For C₁₈H₄₂Bi₂I₉N₃, the band gap is 2.02 eV.

The band gap of SnSe0.67S0.3I0.03 (0.97 eV) is narrower than that of NbI₅ (1.0 eV).

TlSn₂I₅ (E_g = 2.14 eV) is a semiconductor.

(NH₄)₂PtI₆'s band gap is 1.36 eV.

TlPbI₃ is a semiconductor with a band gap of 2.3 eV.